Table 8. Forbidden gap of some solids
Material	$E_g$ (eV)
BiCuTeO	0.4
BiOCl	3.22
KBiS2 (alloy)	1.23
Bi0.6Sb1.4Te3	0.18
Sr2F2Bi0.667S2	1.85
Ge3Bi2Te6	0.24
BiTeI	0.38
Rh3Bi14	0
Bi2O2NCN	1.8
CaMnBi2	0